Table 7. Band gap of some solids
Material	Eg (eV)
Na2H3C3N3O4	5.06
YPt2B2C	0
YNiBC	0
C16H24Br2Cl2CuN2	2.09